It takes about 2.3 eV to lift an electron across the band gap of MgSnN2.

The accepted value for the band gap of CsMgI3 is 4.8 eV.